SrCl2 (Fm-3m, 195 K) by measurement -> bulk modulus 34 GPa
NaTaF6 (Fm-3m, powder) by measurement -> bulk modulus 14 GPa
HfV2 (Fd-3m) by measurement -> bulk modulus 117 GPa
Co3V2O8 (Cmce, powder) by measurement -> bulk modulus 122 GPa
Ge5Te4Se (R3m) by measurement -> bulk modulus 45 GPa
BP (F-43m) by measurement -> bulk modulus 172 GPa
SrMoO4 (I41/a) by measurement -> bulk modulus 73 GPa
ZrMo2 (Fd-3m) by measurement -> bulk modulus 200 GPa
CoCO3 (R-3c, powder, calcite structure, 300 K) by measurement -> bulk modulus 125 GPa
HfTe3 (P21/m, powder, 295 K) by measurement -> bulk modulus 45 GPa
Si0.929Al0.071O1.972H0.016 (P42/mnm) by measurement -> bulk modulus 290 GPa
Sc0.9Zr0.1F3.1 (Pm-3m, 298 K) by measurement -> bulk modulus 67 GPa
P3N5 (Imm2, powder) by measurement -> bulk modulus 130 GPa
GeO2 (P42/mnm, powder) by measurement -> bulk modulus 247 GPa